The forbidden gap of Cu2MnSnS4 is 1.59 eV.

What is the forbidden gap of SrScCuS3? It is 2.24 eV.

The accepted value for the forbidden gap of Cu3V2O8 is 2.0 eV.

Cu2GeS1.8Se1.2 is a semiconductor. Its forbidden gap is around 1.43 eV.

UCuSn is a metal (E_g = 0 eV).

CeMg2Cu9 has no forbidden gap: it is a metal.

YCuOSe possesses a forbidden gap of about 2.58 eV.

Consider CuTlTe2, which has a forbidden gap of about 0.9 eV.

CuBiS2 is a semiconductor whose forbidden gap is 1.65 eV.

LaCu5 has a forbidden gap of 0 eV. It is a metal.